Eu2CuO4 is a semiconductor whose band gap is around 1.7 eV. The conduction band of BaCu3InS4 lies 2.02 eV above its valence band.